| Material | Eg (eV) |
|---|---|
| lanthanum tungsten nitride (LaWN3) | 1.2 |
| barium nickel tungstate | 3.2 |
| RbWTaO6 | 3.8 |
| strontium magnesium tungstate | 3.6 |